Table 8. Band gap of some solids
Material	E_g (eV)
Sb2Te3	0.3
Ta4Pd3Te16	0